Silicon diphosphide and lithium cobalt(II) phosphate have band gaps of 2.0 and 4.6 eV, respectively.

The valence and conduction bands of TlErP₂Se₆ are separated by about 2.13 eV.

The band gap of cadmium phosphorus triselenide is about 2.28 eV.

For Cs₂MnP₂Se₆, the band gap is 2.19 eV.

For Cd3As1.32P0.68, Eg = 0.23 eV.

With a band gap of approximately 8.1 eV, aluminium phosphate (AlPO₄) is an insulator.

Another example is Mg₃Pb₃TeP₂O₁₄, with a band gap of around 4.96 eV.

ZnSnP₂ (chalcopyrite) and magnesium germanium diphosphide (MgGeP₂) have band gaps of 1.66 and 2.0 eV, respectively.